- ZnH8C2I2N4O2 (P21/c): unit cell (lab-measured) 14.2 Å³ per atom
- Fe2As2H2PbO10 (C2/m): unit cell (lab-measured) 11.5 Å³ per atom
- Na4Si2Te5 (P21/c, 293 K): unit cell (lab-measured) 30.5 Å³ per atom
- Np3Te4 (I-43d): unit cell (lab-measured) a = 9.4 Å, 29.7 Å³ per atom
- ThTi2O6 (C2/m): unit cell (lab-measured) 12.8 Å³ per atom
- NdSb (Fm-3m, rock salt): unit cell (lab-measured) a = 6.32 Å
- C4H9O3N (P212121, 12 K): unit cell (lab-measured) a = 5.11 Å, b = 7.62 Å, c = 13.63 Å, 7.8 Å³ per atom
- Pb0.962Fe0.482Ta0.487W0.037O3 (Pm-3m): unit cell (lab-measured) a = 4.01 Å